Some typical values of the gap are 1.55 eV for Rb2Hg6S7, 1.67 eV for KSbS2, 1.6 eV for CdCr2S4, 2.4 eV for BaSnS2, 2.41 eV for HgGaInS4 and 1.7 eV for Sb2S3.